Laboratory data

composition	elastic constant C15 (measured) [GPa]
CaMg(CO3)2 (R-3)	13.7
LiAl(SiO3)2 (C2/c)	27.1
Be2SiO4 (R-3)	3.5